| formula | thermal conductivity [W/(m K)], lab-measured |
|---|---|
| CsAg5Te3 (P42/mnm, 300 K) | 0.18 |
| Ca4GdO(BO3)3 (Cm, 295 K) | 2.1 |